Mo3Pt is a metal, with no bandgap. Pt3Te4 has no bandgap: it is a metal. LaPt3P is a metal, with no bandgap. Praseodymium orthovanadate (PrVO4) is known to have a bandgap of 3.06 eV. Consider PrO2, which has a bandgap of 2.0 eV. What is the bandgap of PrRu4As12? It has none, as it is a metal. The valence and conduction bands of Pr3IrO7 are separated by 0.5 eV. Pr2TeO6 has a 3.7 eV bandgap. For PrFeO3, Eg = 1.99 eV. Praseodymium is metallic, so its bandgap is 0 eV.